Na is metallic, so its bandgap is 0 eV.

The bandgap of NaInS0.5Se1.5 is 2.48 eV.

Li0.2Na0.8AsSe2 has a 1.57 eV bandgap.

The accepted value for the bandgap of Li3N is around 2.2 eV.